Table 2. Bandgap of some solids
Material	Eg (eV)
As0.41P0.59	0.19
GaPO₄	7.1